Fe₂B has a bandgap of 0 eV. It is a metal. What is the bandgap of EuCu₃Fe₄O₁₂? It is approximately 0.12 eV. BaFe1.79Se3 is a narrow-gap material. Its bandgap is 0.3 eV. Fe₂Mo₃O₈'s bandgap is about 1.0 eV. FeTe₂ exhibits a bandgap of about 0.92 eV. Take the bandgap of FeOCl to be 1.9 eV.